CuP2
Bandgap: 1.55 eV

LaZnPO
Bandgap: 1.5 eV

PdP2
Bandgap: 0.65 eV

Ag5P(S2Cl)2
Bandgap: 2.71 eV

LiMgP
Bandgap: 2.43 eV

ZnSiP2
Bandgap: 2.1 eV

ScV0.2P0.8O4
Bandgap: 4.18 eV

ScV0.4P0.6O4
Bandgap: 3.61 eV

YRu4P12
Bandgap: 0 eV

PdPS
Bandgap: 1.4 eV